FeS2 (Pnnm, at 298 K, by Mössbauer spectroscopy, on powders, for Fe) | experimental | quadrupole splitting 0.503 mm/s